Energy gap
- IrAsSb: 0.4 eV
- Rb₃Sb₂Br₉: 2.48 eV
- Pb₅Sb₄S₁₁: 1.32 eV
- La₂Sb: 0 eV